The band gap in Cs2KBiCl6 amounts to 3.35 eV. The band gap of K3Ta2S11 is about 2.21 eV. The band gap in K2Ce(PO4)2 amounts to around 2.46 eV. KSnSb exhibits a band gap of 0.54 eV. K8Na3Tl13 has no band gap: it is a metal. Ir4Sc5Si10 has no band gap: it is a metal. Na2IrO3 is a narrow-gap material whose band gap is 0.42 eV. Ge7Ir3 is a metallic conductor, and has no band gap. The band gap of Sr3Ir4Sn13 is 0 eV, as it is metallic. Another example is BaIrO3, with a band gap of 0.15 eV.